PuGa₃ has no forbidden gap: it is a metal. For CsGaS₃, the forbidden gap is around 2.78 eV. HgGa₂S₄ is characterized by a forbidden gap of approximately 2.84 eV. AuGa has no forbidden gap: it is a metal. Consider Al0.25Ga0.25In0.5P, which has a forbidden gap of about 2.25 eV. With a forbidden gap of 1.3 eV, Ga2Se1.2Te1.8 is a semiconductor.